Ba1.25Sr0.75ZnWO6 is a wide-gap material. Its band gap is around 3.34 eV. CsTaWO6 possesses a band gap of approximately 3.5 eV.